Table 6. Band gap of some solids
Material	E_g (eV)
ZnCd4Te5	1.64
Ag2CdGeS4	2.32
cadmium antimonide (CdSb)	0.45
CsCdSmSe3	2.47
Li2CdSnSe4	2.2
Cd3PCl3	2.7
cesium cadmium chloride	4.75
CdLa2O2Se2	3.3
MnCd4Te5	1.72
cadmium fluoride (CdF2)	8.0